Reported measurements

When InAs0.6Sb0.4 (F-43m, random alloy without CuPt ordering, photoluminescence, 13 K) is measured, the band gap is 0.12 eV.
When Sr4V2(Se2O7)3 (Fdd2, powder, UV-vis diffuse reflectance) is measured, the band gap is 2.66 eV.
When ZnCd5O6 (Fm-3m, ARPES) is measured, the band gap is 1.09 eV.
When Ga5AsP4 (F-43m, 300 K) is measured, the band gap is 2.2 eV.
When MnGa2Se4 (I-4, optical absorption edge, 298 K) is measured, the band gap is 2.5 eV.
When GeSe2 (P21/c, at an unstated temperature) is measured, the band gap is 2.74 eV.
When Bi2W0.25Mo0.75O6 (Pca21, UV-visible absorption edge) is measured, the band gap is 2.65 eV.
Researchers measured InP (F-43m, film, zinc blende, photoluminescence, 300 K) and found that its band gap is 1.35 eV.
When As2Te3 (C2/m, alpha, monoclinic) is measured, the band gap is 0.46 eV.
Researchers measured Ti0.9977Bi0.0023O2 (I41/amd, diffuse reflectance edge) and found that its band gap is 3.04 eV.
Researchers measured InSb0.034P0.966 (F-43m, optical absorption (Reihlen 1990 data, 10 K) and found that its band gap is 1.31 eV.
Researchers measured GaHO2 (Pnma, film) and found that its band gap is 5.27 eV.
Researchers measured ZrNiSn (F-43m, half-Heusler, angle-resolved photoemission spectroscopy) and found that its band gap is 0.5 eV.
Researchers measured Ba2ZrTiO6 (Pm-3m, diffuse reflectance) and found that its band gap is 3.3 eV.
Researchers measured Sn0.06Ge0.94Se (Pnma, nanostructure, diffuse reflectance) and found that its band gap is 1.19 eV.
When EuScCuS3 (Cmcm, powder, diffuse reflectance) is measured, the band gap is 1.63 eV.
When ZrSnS3 (Pnma, powder, optical measurement) is measured, the band gap is 1.16 eV.
Researchers measured PbBiO2Br (I4/mmm, optical absorption) and found that its band gap is 2.64 eV.
Researchers measured Hf0.98Mn0.02S2 (P-3m1, doped, 1T, CdI2-type, optical absorption, 300 K) and found that its band gap is 2.05 eV.
When Cd0.56Mg0.44Se (P63mc, photoacoustic spectroscopy, 90 K) is measured, the band gap is 2.8 eV.
Researchers measured AgBr0.75I0.25 (Fm-3m, analysis of the indirect optical absorption edge, 4.2 K) and found that its band gap is 2.45 eV.
When Sn0.98Al0.02O2 (P42/mnm, film, transmittance) is measured, the band gap is 3.79 eV.
Researchers measured Be2SiO4 (R-3, estimate from VUV reflection and luminescence excitation spectra, 300 K) and found that its band gap is 8.5 eV.
When BiCuOS0.5Se0.5 (P4/nmm, infrared diffuse reflectance) is measured, the band gap is 0.89 eV.
Researchers measured GaN0.9As0.1 (P63mc, film, band edges from soft X-ray absorption and emission) and found that its band gap is 2.4 eV.
When WS2 (P63/mmc, layered van der Waals crystal, ionic liquid-gated ambipolar transistor transfer curves, 300 K) is measured, the band gap is 1.4 eV.
When Sn0.6Ca0.4Se (Fm-3m, film) is measured, the band gap is 1.4 eV.
When Mg3Sb1.5Bi0.5 (P-3m1, trigonal La2O3-type, FTIR spectroscopy with Kramers-Kronig analysis, 300 K) is measured, the band gap is 0.28 eV.
Researchers measured Te0.2Se0.8 (P3221, film, transmittance and reflectance) and found that its band gap is 1.53 eV.
Researchers measured Nb2O5 (Pbam, film, 22.57 nm, UV-vis absorption) and found that its band gap is 3.65 eV.
Researchers measured La2O3 (P-3m1, optical spectra (Kimura et al. 2000)) and found that its band gap is 5.34 eV.
When CoSbS (Pbca, absorption edge in optical conductivity, 10 K) is measured, the band gap is 0.62 eV.